Some typical values of the band gap are 2.1 eV for ZnCdSe2, 1.55 eV for cadmium silicon diarsenide, 4.5 eV for cadmium(II) bromide, 2.45 eV for Cs2Cd3Te4, 1.05 eV for CuCd2InSe4, 1.75 eV for Cu2CdGeS2.4Se1.6, 2.78 eV for Cd2BiVO6, 2.3 eV for CdSc2S4, 2.6 eV for CsCdGdSe3 and 2.49 eV for Zn0.83Cd0.17Se.